Some typical values of the gap are 1.16 eV for ZrSnS3, 0.81 eV for Ag2SnSe3, 0.93 eV for SnSe0.87S0.1I0.03, 2.44 eV for Cs2Sn2S6, 2.75 eV for Bi2Sn2O7 and 0 eV for ScPd2Sn.